LiNb0.11Ta0.89O3 ($E_g$ = 4.01 eV) is a wide-gap material.

Nb0.1Ti0.9 is a metal ($E_g$ = 0 eV).

CaNbO2N possesses a band gap of about 2.0 eV.

BaBi2Nb2O9 ($E_g$ = 3.3 eV) is a wide-gap material.

The band gap of GeNb2 is 0 eV, as it is metallic.

KTiNbO5's band gap is 3.6 eV.

NbS3 (P21/m) possesses a band gap of 0.38 eV.

The conduction band of Pb3MgNb2O9 lies 3.41 eV above its valence band.

Tl3NbS4 is characterized by a band gap of about 2.58 eV.

Take the band gap of YNbO4 to be 4.4 eV.